Energy gap
- AuGa2: 0 eV
- In0.8Ga1.2HgSe4: 1.89 eV
- La3SnGa5O14: 4.6 eV
- Bi2Ga4O9: 2.75 eV